| Material | $E_g$ (eV) |
|---|---|
| YSeBO2 | 3.45 |
| potassium chlorate(VII) (KClO4) | 6.0 |